Some typical values of the band gap are 0 eV for Ir3Th, 2.22 eV for ThSO, 0 eV for Ge12Pt4Th, 0 eV for ThBe13, 0 eV for Ir2Th, 0 eV for RhTh, 0 eV for ThPt2, 1.45 eV for ThTeO, 0 eV for Ti3SiC2 and 2.59 eV for Ti0.875V0.125O2.